For Pb₃Nb₄O₁₃, the forbidden gap is approximately 2.95 eV. For PbS0.5Se0.5, the forbidden gap is about 0.33 eV.